- MnPtSi (Pnma, orthorhombic TiNiSi-type, 2 K): saturation moment per atom (measured) 1 μB
- CeB2Rh3 (P6/mmm, 4.2 K): saturation moment per atom (measured) 0.063 μB
- YbGePt (Pnma, along a, 2 K): saturation moment per atom (measured) 0.5 μB
- EuZnIn (Imma, 5 K): saturation moment per atom (measured) 2.3 μB
- NdGaSi (I41/amd, tetragonal alpha-ThSi2 type, Ga/Si disordered, 2 K): saturation moment per atom (measured) 0.97 μB
- Co1.5Cr0.5FeGe (Fm-3m, 1.8 K): saturation moment per atom (measured) 1.1 μB
- Mn5Si0.6P0.4B2 (I4/mcm, 5 K): saturation moment per atom (measured) 0.74 μB